B2OsSc is metallic, so its bandgap is 0 eV. The accepted value for the bandgap of SrB4O7 is around 10.33 eV. B4Ir4Tm is a metal, with no bandgap. B2Ir3La has no bandgap: it is a metal. HfB has no bandgap: it is a metal. TaB is a metal, with no bandgap. The accepted value for the bandgap of BN (hexagonal) is 5.96 eV. RuB2 is a metal, with no bandgap. K2Au2SnS4 is a semiconductor with a bandgap of about 2.78 eV. V3Au is a metallic conductor, and has no bandgap.